Reported measurements

KY(WO4)2 (C2/c, at 1060 nm, least principal value) | experimental | refractive index 1.975
CaMg(CO3)2 (R-3, at 486 nm, along c) | experimental | refractive index 1.5055
Na2SO4 (Fddd, at 589 nm, least principal value) | experimental | refractive index 1.464
NiCO3 (R-3c, at 589 nm, along c) | experimental | refractive index 1.721
CsSbF6 (R-3, powder, at 589 nm, along c) | experimental | refractive index 1.406
BaAl2(SiO4)2 (C2/c, at 589 nm, least principal value) | experimental | refractive index 1.587
BiFeO3 (R3c, film, 47 nm, at 800 nm, rhombohedral 3m perovskite, in the basal plane) | experimental | refractive index 2.836
Lu3Al5O12 (Ia-3d, at 1970 nm) | experimental | refractive index 1.811
AgGaS2 (I-42d, at 600 nm, along c) | experimental | refractive index 2.5303
NaOCN (R3m, powder, at 589 nm, in the basal plane) | experimental | refractive index 1.39
Na2SeO4 (Fddd, powder, at 589 nm, middle principal value) | experimental | refractive index 1.52
Zn0.74Mg0.26Se (P63mc) | experimental | refractive index 2.3524
BeAlSiO5H (P21/c, at 589 nm, middle principal value) | experimental | refractive index 1.656
AgF (Fm-3m) | experimental | refractive index 1.73
Al0.593Ga0.407N (P63mc, film, at 1064 nm, along c) | experimental | refractive index 2.2
PbO (P4/nmm, at 671 nm, in the basal plane) | experimental | refractive index 2.665
Zn2Cu(AsO4)2 (P-1, at 589 nm, middle principal value) | experimental | refractive index 1.842
LiInS2 (Pna21, at 1064 nm, greatest principal value, 293 K) | experimental | refractive index 2.1734
Na2WO6H4 (Pbca, powder, at 589 nm, greatest principal value) | experimental | refractive index 1.568
SrF2 (Fm-3m, at 632.8 nm) | experimental | refractive index 1.4371
Ba2Si3O8 (P21/c, powder, at 656 nm, least principal value) | experimental | refractive index 1.617
HgCl2 (Pnma, at 589 nm, least principal value) | experimental | refractive index 1.725
CuSO4 (Pnma, at 589 nm, least principal value) | experimental | refractive index 1.724
CoCO3 (R-3c, powder, at 589 nm, in the basal plane) | experimental | refractive index 1.854